Bi2Te1.6S1.4 possesses a band gap of about 0.2 eV.

BiSbYO4Cl is a semiconductor. Its band gap is around 2.35 eV.

Mg3Sb1.4Bi0.6 is a narrow-gap material with a band gap of approximately 0.27 eV.

The valence and conduction bands of bismuth oxyiodide (BiOI) are separated by approximately 1.79 eV.